Measured properties

Ti0.89Mo0.11 (Im-3m, beta (bcc solid solution)) | experimental | longitudinal speed of sound 5.993 km/s
Zr (P63/mmc) | experimental | longitudinal speed of sound 4.7 km/s
AgTl2I3 (R-3, polycrystal, 96% dense, 300 K) | experimental | longitudinal speed of sound 2.169 km/s
VPd3 (I4/mmm, polycrystal) | experimental | longitudinal speed of sound 5.137 km/s